Measurements on CePt3B0.2Si0.8 (P4mm, tetragonal CePt3B type) yield a unit cell of a = 4.075 Å, c = 5.377 Å.
Measurements on BPPb4O8 (P21/c, 296 K) yield a unit cell of 15.17 Å³ per atom.
By experiment, one obtains for C6H6N6S (P21/c, 299 K) a unit cell of 11.02 Å³ per atom.
Measurements on CaCo1.588Ni0.302As2 (I4/mmm) yield a unit cell of a = 4.003 Å, c = 10.197 Å.
Measurements on AsS (C2/c) yield a unit cell of 25.07 Å³ per atom.
By experiment, one obtains for Ba0.59Sr0.41Si2 (Pnma) a unit cell of a = 8.747 Å, b = 6.628 Å, c = 11.355 Å.
Measurements on GaH6C2SeCl3 (Pbcm, 120 K) yield a unit cell of a = 6.2 Å, b = 12.596 Å, c = 10.443 Å, 15.68 Å³ per atom.
By experiment, one obtains for Y4Ti(SeO)4 (C2/m, powder, 295 K) a unit cell of a = 15.569 Å, c = 9.591 Å.
By experiment, one obtains for In2Pt (Fm-3m) a unit cell of a = 6.353 Å, 21.37 Å³ per atom.
By experiment, one obtains for BiSBr (Pnma, powder, 295 K) a unit cell of b = 4.059 Å.
Measurements on RbDy2CuS4 (Cmcm, 293 K) yield a unit cell of b = 13.621 Å.
Measurements on K4B10H4O19 (C2/c, 293 K) yield a unit cell of 11.06 Å³ per atom.
By experiment, one obtains for EuGa3Co2 (Cmcm) a unit cell of a = 10.126 Å, b = 7.691 Å, c = 5.191 Å, 16.84 Å³ per atom.
Measurements on VPH5O7 (P21/c, 293 K) yield a unit cell of 9.49 Å³ per atom.
By experiment, one obtains for Mn3RhN (Pm-3m) a unit cell of a = 3.938 Å.
By experiment, one obtains for C3H6N10O2 (Pc, 153 K) a unit cell of a = 3.571 Å, b = 9.496 Å, c = 12.886 Å.
By experiment, one obtains for AgAlO2 (R-3m, 3-layer polytype, powder) a unit cell of a = 2.887 Å, c = 18.316 Å.
Measurements on MgAl2O4 (Fd-3m) yield a unit cell of a = 8.09 Å, 9.45 Å³ per atom.
Measurements on DyMn2O5 (Pbam, powder, orthorhombic, 300 K) yield a unit cell of a = 7.305 Å, b = 8.508 Å, c = 5.683 Å.
Measurements on Nb0.96Ti0.04FeSb (F-43m, 96.2% dense) yield a unit cell of a = 5.947 Å.
By experiment, one obtains for Ba0.87La0.13Fe2As2 (I4/mmm, film, 295 K) a unit cell of c = 12.872 Å.
By experiment, one obtains for YbC4NO9 (P2/c, 293 K) a unit cell of 14.50 Å³ per atom.
Measurements on H6C6S4O (Cc, 293 K) yield a unit cell of 13.40 Å³ per atom.
By experiment, one obtains for CeIr3 (R-3m) a unit cell of a = 5.29 Å, c = 26.22 Å, 17.65 Å³ per atom.
Measurements on Mg0.6Cu0.4Ti2O5 (Cmcm) yield a unit cell of a = 3.75 Å, b = 9.752 Å, c = 9.983 Å.
By experiment, one obtains for Ba5Sm8Mn4O21 (I4/m) a unit cell of a = 14.091 Å, c = 5.833 Å, 15.24 Å³ per atom.
Measurements on CrNbO4 (P42/mnm) yield a unit cell of c = 3.011 Å.
By experiment, one obtains for Sr1.9La0.1FeSbO6 (C2/m, 300 K) a unit cell of b = 5.597 Å.
By experiment, one obtains for Ce0.32La0.68B5.46 (Pm-3m) a unit cell of a = 4.152 Å.
Measurements on Fe1.76Ni0.24SiO4 (Pnma) yield a unit cell of a = 10.447 Å.
By experiment, one obtains for CeSbTe (Pnma) a unit cell of a = 19.04 Å, b = 4.352 Å, c = 4.366 Å, 30.15 Å³ per atom.
Measurements on Rb2Ga2P2S9 (Pmn21, 293 K) yield a unit cell of a = 7.067 Å, b = 11.938 Å, c = 9.694 Å, 27.26 Å³ per atom.